How wide is the bandgap in Bi0.6Sb1.4Te3? It's around 0.18 eV.

La₂Sb is a metal (Eg = 0 eV).

TiIrSb has a wider bandgap (2.4 eV) than Ca₅Ga₂Sb₆ (0.43 eV).

What is the bandgap of PbSb? It has none, as it is a metal.

Ba₂DySbO₆ is characterized by a bandgap of around 4.52 eV.